Experimental results

Fe2MnSi (Fm-3m) was studied experimentally, and its saturation moment per atom equals 0.575 μB.

As measured, Sb1.93Mn0.07Te (P-3m1, 2 K) is found to have a saturation moment per atom of 0.03 μB.

SmMn6Sn6 (Immm, 2 K) was studied experimentally, and its saturation moment per atom equals 1 μB.

YNiCo3Si (P6/mmm, 5 K) was studied experimentally, and its saturation moment per atom equals 0.2263 μB.

Mn0.58Fe0.3867Ga0.3333 (P63/mmc, 5 K) was studied experimentally, and its saturation moment per atom equals 0.8077 μB.

As measured, CuFeO2 (R-3m, powder, delafossite, rhombohedral, 8 K) is found to have a saturation moment per atom of 1.25 μB.

GdFe3 (R-3m) was studied experimentally, and its saturation moment per atom equals 0.4475 μB.

As measured, Ga2.82Ge0.18Fe (P42/mnm) is found to have a saturation moment per atom of 0.028 μB.